E_g(EuIr₄In₂Ge₄) = 0.26 eV.

Zn₂In₂O₅ is characterized by a band gap of 2.9 eV.